Another example is lithium iodide, with a gap of 6.1 eV. LiPd2Ge has a gap of 0 eV. It is a metal.